Ag0.5In0.5ZnS2
Band gap: 1.95 eV

indium sesquitelluride
Band gap: 1.0 eV

Zn₃GaInS₆
Band gap: 3.26 eV

Ba₂InO₃F
Band gap: 4.28 eV